Table 6. Energy gap of some solids
Material	E_g (eV)
CsGaS₃	2.78
caesium oxide	2.0
caesium iodide	6.2
CsZnDyTe₃	2.12